It takes 3.91 eV to lift an electron across the band gap of CsPb2Cl1.77Br3.23.

CsPbBr0.9Cl2.1 has a band gap of 2.72 eV.

Rb₄CuSb₂Cl₁₂ ($E_g$ = 0.9 eV) is a semiconductor.

The conduction band of Cs3Sb0.96Bi1.04Cl9 lies 2.83 eV above its valence band.

With a band gap of 3.2 eV, Hg₃Se₂Cl₂ is a wide-gap material.

What is the band gap of chromium trichloride? It is 3.0 eV.

What is the band gap of Ba₂B₅O₉Cl? It is about 6.56 eV.

Niobium pentachloride ($E_g$ = 2.7 eV) is a semiconductor.

Cu(OH)Cl possesses a band gap of 2.4 eV.

Take the band gap of CsTl0.9Cl3 to be 2.5 eV.